sodium metabismuthate (NaBiO3)
Band gap: 2.6 eV

CaBi3
Band gap: 0 eV

Cs3Bi0.96Sb1.04Br9
Band gap: 2.47 eV

caesium bismuth bromide
Band gap: 2.54 eV

Bi2BrIO2
Band gap: 1.86 eV

bismuth cobaltate
Band gap: 1.7 eV